The band gap is 3.1 eV for Na2W4O13, 0 eV for OsW2, 0 eV for IrW3, 0 eV for C2ReW, 9.3 eV for Xe, 1.0 eV for YTiO3, 1.8 eV for Y0.667Cu3Ti4O12, 1.78 eV for Cu3YS3, 3.15 eV for KYGeS4 and 1.14 eV for Y2Cl3.